## TiGeIr (Pnma, polycrystal, McMillan)
Lab-measured results
electron–phonon coupling constant: 0.48

## Mo0.7Re0.3 (Im-3m, McMillan)
Lab-measured results
electron–phonon coupling constant: 0.757